Eg(NbCl5) = 2.7 eV.

Bi2ClIO2 possesses a forbidden gap of 1.86 eV.

Cs2SnCl2.68Br3.32 is characterized by a forbidden gap of approximately 3.55 eV.

The forbidden gap in BiSCl amounts to about 1.89 eV.